Pb is metallic, so its band gap is 0 eV. What is the band gap of Nb3Pb? It has none, as it is a metal. The band gap of PbTl2 is 0 eV, as it is metallic. Pb0.9Cd0.1I2's band gap is around 2.4 eV.